The accepted value for the bandgap of BaZnSnSe4 is 1.88 eV.

Going from Cu1.92Zn0.98Ge0.18Si0.85Se4 to BaZnGeSe4, the bandgap rises from 1.95 eV to 2.46 eV.

The valence and conduction bands of ZnGeN2 are separated by approximately 3.3 eV.

Mn0.47Zn0.53SiN2 has a 3.8 eV bandgap.

ZnSe has a bandgap of around 2.7 eV.

K2ZnTe2's bandgap is about 3.0 eV.

Cd0.37Zn0.63Se exhibits a bandgap of approximately 2.23 eV.

The accepted value for the bandgap of NaLiZnS2 is around 3.41 eV.

Cu2ZnGeS4 (orthorhombic) is known to have a bandgap of approximately 2.1 eV.